- GaN (P63mc): Activation energy for dilute Be in GaN to leave its Ga site, giving interstitial Be and a Ga vacancy, estimated (+-0.5 eV) from the rise in Ga vacancies on annealing near 900 degC: value (experimental) 3.5 eV